Na2Ga2SnS6 is a semiconductor. Its energy gap is around 2.29 eV.

Ga(IO3)3 has a 3.94 eV energy gap.

UGa5Ni is a metallic conductor, and has no energy gap.

$E_g$(CuGa3Se5) = 1.82 eV.

Gd3Sc2Ga3O12 is characterized by an energy gap of approximately 6.4 eV.

AgAl0.2Ga0.8O2 is a semiconductor whose energy gap is 2.31 eV.